Table 9. Band gap of some solids
Material	Eg (eV)
Li₂CdSiS₄	3.76
BaZnSnS₄	3.25
K₂BaP₂S₆	4.1
NiC₂(SN)₂	2.5
Er₂S₃	2.58
CuPS₃	2.2
SnSe0.67S0.3I0.03	0.97
GeS₂	3.4
ZnHg₃S₂Cl₄	2.65
CsCuCe₂S₆	2.0